Reported measurements

Al2CuO4 (Fd-3m, powder): Solubility limit of Cd in the cubic spinel CdxCu1-xAl2O4 prepared at 1223 K: the largest fraction x of Cu that Cd can replace. The Cd end member does not form a spinel from CdO and Al2O3 by measurement -> value 0.58 Cd fraction x on the Cu site